The band gap of Sn (white) is 0 eV, as it is metallic.

Take the band gap of tin(IV) nitride (Sn3N4) to be 1.55 eV.

Calcium orthostannate (Eg = 5.05 eV) is an insulator.

The accepted value for the band gap of CuCrSnSe4 is around 0.5 eV.

Ba2SnS5 is characterized by a band gap of approximately 2.38 eV.

SnS1.74Se0.26 is a semiconductor whose band gap is about 1.92 eV.

The band gap in Ga4SnS7 amounts to 3.1 eV.

Niobium-tin is metallic, so its band gap is 0 eV.

NpSn3 is a metallic conductor, and has no band gap.

For lead tin tetrafluoride, Eg = 3.5 eV.